Experimental results

Zn0.96Cu0.03Pb0.01CO3 (R-3c) | measured | unit cell a = 4.654 Å, c = 15.055 Å
SrHg2 (Imma) | measured | unit cell a = 4.934 Å, b = 7.697 Å, c = 8.472 Å, 26.81 Å³ per atom
SrCuSb (P63/mmc, powder) | measured | unit cell a = 4.527 Å, c = 8.752 Å
H4C5O3 (P212121, 100 K) | measured | unit cell a = 5.485 Å, b = 7.35 Å, c = 12.187 Å, 10.24 Å³ per atom
Tl3CoCl5 (I4/mcm) | measured | unit cell a = 8.431 Å, c = 14.497 Å, 28.62 Å³ per atom
Na4P2H4CO9 (P-4) | measured | unit cell a = 8.489 Å, c = 6.468 Å, 11.65 Å³ per atom
RhNbO4 (P42/mnm) | measured | unit cell c = 3.017 Å
Nb3Ge (Pm-3n, film) | measured | unit cell a = 5.143 Å
YHSO5 (P21/c, 293 K) | measured | unit cell 11.06 Å³ per atom
Cr3B7IO13 (F-43c) | measured | unit cell a = 12.214 Å, 9.49 Å³ per atom
Fe3Se4 (C2/m, powder) | measured | unit cell c = 6.202 Å
C3H7O2N (P212121, 286 K) | measured | unit cell a = 6.8 Å, b = 7.921 Å, c = 8.587 Å, 8.89 Å³ per atom
LuB2C2 (P4/mbm, powder) | measured | unit cell c = 3.453 Å
ZrPbO3 (Amm2) | measured | unit cell a = 4.134 Å, b = 5.89 Å, c = 5.897 Å, 14.36 Å³ per atom
C18H8N4O2 (P21/c, 296 K) | measured | unit cell b = 9.071 Å
K5CeNi2N12O24 (Pn-3) | measured | unit cell a = 10.56 Å, 13.38 Å³ per atom